Laboratory data

Q: What unit cell has been measured for La0.95Sr0.05GaO3 (Pnma, 90% dense)?
A: c = 5.52 Å.

Task: give the experimental result for CuAl2O4 (Fd-3m).
Answer: unit cell a = 8.08 Å

Task: give the experimental result for C10H20CuN2O4 (P1, 295 K).
Answer: unit cell 8.2 Å³ per atom

Q: What unit cell has been measured for K2RbTbV2O8 (P-3m1)?
A: a = 5.97 Å, c = 7.74 Å, 17.0 Å³ per atom.

Task: give the experimental result for FeWClO4 (P4/nmm).
Answer: unit cell a = 6.68 Å, c = 5.27 Å

Task: give the experimental result for Dy2Al3Si2 (C2/m).
Answer: unit cell a = 10.14 Å, b = 4.03 Å, c = 6.58 Å

Task: give the experimental result for NdOsPO (P4/nmm).
Answer: unit cell a = 4.01 Å, c = 8.19 Å

Task: give the experimental result for CsPbCO3F (P-6m2).
Answer: unit cell a = 5.39 Å, c = 5.11 Å

Q: What unit cell has been measured for Sn(HgSe2)2 (I-4)?
A: a = 5.78 Å, c = 11.56 Å.

Task: give the experimental result for CaNiH3 (Pm-3m, powder).
Answer: unit cell a = 3.55 Å

Q: What unit cell has been measured for USb2O6 (C2/m)?
A: a = 13.49 Å, b = 4 Å, c = 5.14 Å.

Q: What unit cell has been measured for CuTe2PbO7 (Pbcm, 296 K)?
A: a = 7.2 Å, b = 15.05 Å, c = 5.47 Å, 13.5 Å³ per atom.